Experimental results

| compound | highest magnon energy [meV], experimental |
|---|---|
| CeAgSb2 (P4/nmm, roughly, at 1.7 K, by inelastic neutron scattering, on two co-aligned single crystals) | 3 |
| CuF2(H2O)2(C4H4N2) (P21/c, at 1.5 K, by inelastic neutron scattering, on deuterated single crystals) | 2.2 |